Ba₂CoO₂Ag₂Se₂
Band gap: 1.49 eV

BaFe1.79Se3
Band gap: 0.3 eV

BaCo₂As₂
Band gap: 0 eV

BaHf0.176Zr0.824S3
Band gap: 1.88 eV

barium yttrium tantalate
Band gap: 4.6 eV

BaSnS₂
Band gap: 2.4 eV

Ba2As2S4.8Se0.2
Band gap: 1.92 eV

BaOs₄Sb₁₂
Band gap: 0 eV

dibarium nitride (Ba₂N)
Band gap: 0 eV

barium pyrovanadate
Band gap: 3.09 eV